What is the band gap of Ru₂Y? It has none, as it is a metal.

For Y₂O₂Bi, the band gap is zero.

Another example is Y6Ge2.5S14, with a band gap of 1.71 eV.

The band gap of YIn₃ is 0 eV, as it is metallic.

Y₃Os₄Ge₁₃ has no band gap: it is a metal.

Yttrium iridate has a band gap of approximately 0.4 eV.

With a band gap of 3.5 eV, Y₂Mo₄O₁₅ is a wide-gap material.

With a band gap of about 0.16 eV, yttrium platinum antimonide (YPtSb) is a narrow-gap material.

YCr₆Ge₆ has no band gap: it is a metal.

Y₄AlSiNO₈ is a wide-gap material. Its band gap is approximately 4.56 eV.